What is the bandgap of terbium dioxide (TbO2)? It is 2.0 eV. Lutetium disilicate (Lu2Si2O7)'s bandgap is 7.15 eV. For In2O3(ZnO)3, the bandgap is 2.6 eV. Going from strontium aluminate (SrAl2O4) to CsBe2BO3F2, the bandgap rises from 6.5 eV to 8.23 eV. The accepted value for the bandgap of Cs2LiVO4 is 3.7 eV. The accepted value for the bandgap of YRuO3 is 0.07 eV. Sr4V2(Se2O7)3 is known to have a bandgap of about 2.66 eV. Going from YTaN2O to samarium oxychloride (SmOCl), the bandgap rises from 2.1 eV to 4.74 eV.